$E_g$(Cu1.92Zn0.98Ge0.18Si0.85Se4) = 1.95 eV.

How wide is the bandgap in SrZnGeS₄? It's 3.63 eV.

Cd0.908Zn0.092Te exhibits a bandgap of 1.56 eV.

With a bandgap of 1.4 eV, CuAgZnSnS₄ is a semiconductor.

The bandgap in ZnO amounts to approximately 3.35 eV.

What is the bandgap of IrZn₂? It has none, as it is a metal.